MnAs3H4S6N has a 2.08 eV band gap.

Mn3Sn is metallic, so its band gap is 0 eV.

MnPt is a metal (E_g = 0 eV).

What is the band gap of Zn0.95Mg0.05O? It is approximately 3.26 eV.

Mg(ScS2)2 exhibits a band gap of approximately 3.0 eV.

Consider CaMg2N2, which has a band gap of approximately 3.2 eV.